[experimental] Mo (Im-3m, 298 K): bulk modulus = 262.6 GPa